The band-gap energy is 2.58 eV for YCuOSe and 1.97 eV for HgEuGeSe₄.